| Material | E_g (eV) |
|---|---|
| Rb3Sb2Br9 | 2.48 |
| Rb2Hg3Sn2S8 | 2.4 |
| rubidium bromide (RbBr) | 7.4 |
| RbSnAsS5 | 2.07 |
| Rb2Ag2GeSe4 | 1.83 |
| RbPb2Cl5 | 4.83 |
| RbHg | 0 |
| Rb6(PS5)(P2S10) | 2.3 |
| RbHfCuSe3 | 1.2 |
| rubidium hydride | 4.91 |